Sn (I41/amd, 6-layer polytype, nanostructure, (100) face, 4.2 K): In-plane expansion (positive = tensile) along [010] of the flat (100) surface of thin beta-Sn islands on graphene (6.00 A, the only surface type at 9-10 atomic layers) relative to the corrugated surface of thick islands (5.90 A, the only type from 33 layers up). The two types coexist in between. The authors attribute it to substrate strain that relaxes as the islands thicken | experimental | value 1.7 %
Ba2IrO4 (I4/mmm, film, 10 nm): Strain along c (positive is expansion, relative to bulk c = 13.333 Å) of a (001) epitaxial film under a biaxial, not uniaxial, in-plane strain of -3.0% (compression along both [100] and [010]); the film has a = 3.91 Å and c = 13.45 Å | experimental | value 0.8 %
SiB3 (Imma, 100 K): Expansion of lattice constant c (about 6.2 Å) relative to undoped β-SiB3 when Ge replaces 19.4% of the Si atoms (not B); positive is longer | experimental | value 0.09 %
ZnTe (F-43m, powder): Volume collapse when zinc-blende ZnTe turns into the cinnabar (P3121) phase near 9.6 GPa: the volume per formula unit falls by 8.81% (positive means cinnabar is smaller) | experimental | value 8.81 %
RbBr (Fm-3m, powder): Volume decrease of RbBr at the pressure-induced rocksalt to CsCl-type transition near 4.5 kbar, as a percentage of the rocksalt volume at the transition (positive means shrinkage), from the X-ray lattice constant of the high-pressure phase and the rocksalt one corrected with compression data | experimental | value 13.4 %
CaF2 (Fm-3m): Shortening of the Mn-F nearest-neighbour distance relative to the host Ca-F distance in CaF2 doped with 0.1-2.5 mol% Mn (positive means Mn-F is shorter; uncertainty 0.4 percentage points) | experimental | value 3.9 %
CuBiSeO (P4/nmm, polycrystal, 295 K): Approximate shortening of the Bi-O bond when all the Se in BiCuSeO is replaced by S (BiCuSeO to BiCuSO; positive means shorter) | experimental | value 0.3 %
Cu (Fm-3m, surface, (410) face, fcc, 120 K): change of interlayer spacing d7-8 relative to bulk-truncated 0.437 A | experimental | value -7.254 %
YTaO4 (C2/c, powder): Size (unsigned) of the relative change in the unique monoclinic axis b on replacing all Ta by Nb, from YTaO4 to YNbO4; the change is nearly linear in Nb content | experimental | value 0.159 %
FeGe (P213): Approximate fall in the helimagnetic ordering temperature of cubic FeGe when 20% of the Fe is replaced by Mn, relative to pure FeGe (positive means lower) | experimental | value 10 %
Al2O3 (R-3c): change in the second interlayer spacing (O to Al) of the Al-terminated (0001) surface, relative to the bulk spacing (negative is a contraction) | experimental | value 16 %
SiC (P63mc, 6-layer polytype, 295 K): Rise in room-temperature thermal conductivity on going from hexagonal 6H-SiC (along c, earlier measurements) to zinc blende 3C-SiC (isotropic, measured at over 500 W/(m K)); approximate, positive means 3C conducts better | experimental | value 50 %
KCl (Fm-3m, powder): Volume decrease of KCl on going from rocksalt to CsCl type at the transition pressure (about 20 kbar), as a percentage of the rocksalt volume (positive: CsCl type is denser), from volumetric measurement | experimental | value 11.2 %
Al2CuO4 (Fd-3m, powder): Degree of spinel inversion (share of tetrahedral sites held by Al) in CuAl2O4 with half of the Cu replaced by Cd, up from 35% in undoped CuAl2O4; Cd enters only tetrahedral sites and displaces some of the remaining Cu to octahedral sites | experimental | value 43 %
TiO2 (I41/amd, film): strain along c (negative is contraction) under in-plane tensile strains of 0.50% along a and 0.40% along b | experimental | value -0.3 %
Te2Mo (P21/m): Approximate decrease in the in-plane a lattice constant (6.3279 A at ambient) of monoclinic 1T'-MoTe2 from ambient pressure to 30.5 GPa (positive = contraction; the pressure medium freezes above about 10 GPa) | experimental | value 5 %